Some typical values of the gap are 2.44 eV for Cs₂Sn₂S₆, 2.52 eV for cadmium thiogermanate (Cd₄GeS₆), 1.12 eV for In8S2.82Te12.18, 0.41 eV for lead monosulfide (PbS), 2.28 eV for LaS0.254Se0.746F and 2.58 eV for erbium sesquisulfide.